composition, source, formation enthalpy [kJ/mol]
"Mo3Ga (Pm-3n, powder)", experimental, -66.4
NbCr2 (Fd-3m), experimental, -8.701
"Mo1.096Pt0.904 (Pmma, 298.15 K)", experimental, -55.4
"Cu3BiS3 (P212121, powder, 298 K)", experimental, -209.9
"ZrTiO4 (Pbcn, powder, orthorhombic alpha-PbO2 type, disordered, 298 K)", experimental, -2015
"AsS (P21/c, at 298 K, by fluorine bomb calorimetry)", experimental, -34.5
"CsH (Fm-3m, at 298 K, from a table of recommended values)", experimental, -54.2
"AlIr (Pm-3m, give or take 0.018, by direct synthesis calorimetry)", experimental, -185
"BaYCo2O5 (P4/mmm, with 5.018 oxygen atoms per formula unit, at 298 K, by solution calorimetry)", experimental, -2044
"CuF2 (P21/c, 298.15 K)", experimental, -539.8
"MoTe2 (P21/m, powder, 298.15 K)", experimental, -84
"Mn2O3 (Ia-3, powder, 298.15 K)", experimental, -961.5
AgCd (Pm-3m), experimental, -18
Nd2Sn2O7 (Fd-3m), experimental, -3061
"UN (Fm-3m, 298.15 K)", experimental, -290.8
"Mn3O4 (I41/amd, 298 K)", experimental, -1380